Table 4. Bandgap of some solids
Material	Eg (eV)
Se0.5Te0.5	0.75
Cd0.277Hg0.723Te	0.2